Table 5. Band gap of some solids
Material	$E_g$ (eV)
KGaSnS4	2.1
ZnSnP14	1.6